The bandgap in K₂Ti₆O₁₃ amounts to approximately 3.5 eV.

With a bandgap of 3.52 eV, Sr₂ZnSn₂OS₆ is a wide-gap material.

PbO₂ (E_g = 1.7 eV) is a semiconductor.

Take the bandgap of RbVO₃ to be about 3.1 eV.

The bandgap in Sr₂FeNbO₆ amounts to 2.06 eV.

E_g(Nd₂O₃) = 4.6 eV.

The bandgap in Tb₂O₃ amounts to 3.8 eV.

E_g(YbVO₄) = 3.79 eV.

Another example is FeNbO₄, with a bandgap of 2.05 eV.

KH₂PO₄ is characterized by a bandgap of around 7.0 eV.